BiMn2O5 possesses a band gap of about 1.2 eV. Another example is BiO2, with a band gap of 2.0 eV. The band gap of Lu2O2Bi is 0 eV, as it is metallic. For SrBi2Ta2O9, the band gap is about 4.0 eV. The band gap of BaBiClO2 is 3.71 eV. Bi2GaNbO7 (E_g = 2.75 eV) is a semiconductor.